The band gap in KVO₃ amounts to 3.1 eV. BaZr0.92Fe0.08O3's band gap is around 3.2 eV. Sr₂Nb₂O₇ has a 3.9 eV band gap. NiAl₂O₄ possesses a band gap of around 3.34 eV. The band gap in SrSi₂O₂N₂ amounts to 5.88 eV. It takes about 3.39 eV to lift an electron across the band gap of SrMnGe₂O₆.